Tm(FeGe)₂ is metallic, so its band gap is 0 eV.

YbAgGe is a metal, with no band gap.

Ge₃Bi₂Te₆ is known to have a band gap of around 0.24 eV.

Eg(Cu₆Ge₆O₂₄H₁₂) = 3.76 eV.

Consider rubidium germanium chloride (RbGeCl₃), which has a band gap of about 3.9 eV.

What is the band gap of UPt₂Ge₂? It has none, as it is a metal.

Going from Ge0.946Sn0.054 to GeS0.39Se0.61, the band gap rises from 0.61 eV to 1.33 eV.

The valence and conduction bands of Ba₄Ge₃S₉Cl₂ are separated by 2.91 eV.

For RbTaGeS₅, the band gap is about 1.92 eV.